Band gap
- SrNi5As3: 0 eV
- Pb14As6S23: 1.38 eV
- V3As: 0 eV
- Ba2As2Se5: 1.45 eV
- Cs2SnAs2Se9: 1.45 eV
- Ga0.6In0.4As: 0.9 eV
- IrSi3As3: 1.2 eV
- Ga2.25As0.75Se2.25: 1.7 eV
- LaRh2As2: 0 eV
- rhodium diarsenide: 1.15 eV